What is the bandgap of OV3Zr3? It has none, as it is a metal.

V3Ge is metallic, so its bandgap is 0 eV.

VNi2Al is a metal (E_g = 0 eV).

V3Al is a metal, with no bandgap.

V11Ge8 is metallic, so its bandgap is 0 eV.

V has no bandgap: it is a metal.

V2GeC is a metal (E_g = 0 eV).

The bandgap in Cs2NaVCl6 amounts to around 2.64 eV.

BaTa2V2O11 is a semiconductor. Its bandgap is 2.36 eV.

What is the bandgap of TmVO4? It is around 3.7 eV.